The valence and conduction bands of Sr₃V₂O₈ are separated by around 3.75 eV.

EuV₂BiO₈ has a band gap of 2.64 eV.